Measured properties

## EuAl4 (I4/mmm, tetragonal BaAl4-type, 1.8 K)
Measured results
saturation moment per atom: 1.4 μB